What is the band gap of KFe2As2? It has none, as it is a metal. Eg(Ca2FeClO3) = 2.19 eV.